| Compound | Energy gap (eV) |
|---|---|
| SrMg₃SiN₄ | 3.9 |
| CeNi₉Si₄ | 0 |
| K₃Ta₃Si₂O₁₃ | 4.1 |
| samarium monotelluride (SmTe) | 0.63 |